Distrontium iridium tetroxide (Sr2IrO4) is known to have a bandgap of 0.62 eV. What is the bandgap of Ba0.5Sr0.5Nb2O6? It is approximately 3.4 eV. Sr18Ge9O5S31 is a wide-gap material with a bandgap of 3.61 eV. How wide is the bandgap in KSrPS4? It's around 3.92 eV. The conduction band of Sr2CrNbO6 lies about 2.36 eV above its valence band. Sr2MnGe2OS6 possesses a bandgap of 3.2 eV. The bandgap of SrNiSn3 is 0 eV, as it is metallic. How wide is the bandgap in strontium boride (SrB6)? It's 1.0 eV. Take the bandgap of Ba1.25Sr0.75ZnWO6 to be about 3.34 eV. BaSrZnWO6's bandgap is around 3.5 eV.